Values from experiment

- GaSe (P-6m2): Sulfur fraction x in GaSe(1-x)S(x) at which the c lattice constant changes discontinuously, ascribed to the change from the epsilon stacking of GaSe to the beta stacking of GaS: value (measured) 0.25 mole fraction x of S